Pb2Ge(SeO3)4
Gap: 4.1 eV

Cu2CdGeS2.4Se1.6
Gap: 1.75 eV